Table 8. Energy gap of some solids
Material	E_g (eV)
LiInSe2	2.86
MnSe	2.5
K2Cu2Sn2Se6	1.04
NaAsSe2	1.87